With a band gap of approximately 1.58 eV, Mn2Ga2S5 is a semiconductor.

Mn0.5Cd0.5S has a band gap of about 2.24 eV.

Consider BiMnVO5, which has a band gap of 1.8 eV.

NiMnSb is a metal ($E_g$ = 0 eV).

How wide is the band gap in BaMnSnS4? It's 1.9 eV.

Take the band gap of MnZnTe2 to be approximately 2.0 eV.